IrZn₂ is a metallic conductor, and has no bandgap.

The bandgap of Cs₂ZnGe₃Se₈ is 2.31 eV.

CsZnYSe₃ is a semiconductor with a bandgap of 2.41 eV.

The conduction band of FeZnMo₃O₈ lies 1.2 eV above its valence band.

The bandgap of Cu1.95Zn1.1Sn0.96Se4 is 1.01 eV.

K₂Zn₃S₄ has a bandgap of 3.7 eV.

Zn₃(PS₄)₂ is a wide-gap material with a bandgap of 3.3 eV.

SrZnSnSe₄ and Zn₄In₂S₇ have bandgaps of 2.14 and 2.79 eV, respectively.

Ag0.25Zn0.75 is a metal ($E_g$ = 0 eV).